It takes approximately 2.37 eV to lift an electron across the energy gap of rubidium tetrachloroaurate. Another example is CuTeCl, with an energy gap of 1.4 eV. Take the energy gap of potassium lead chloride to be 4.79 eV. For CsSnCl2.7Br0.3, E_g = 2.71 eV.